Na₂Zn₂S₃
Gap: 3.6 eV

CsAgTeS₃
Gap: 2.4 eV

MgDy₂S₄
Gap: 2.38 eV

Li₂Ga₂GeS₆
Gap: 3.51 eV